Band gap
- CsSbS6: 2.25 eV
- CsNiCl3: 3.51 eV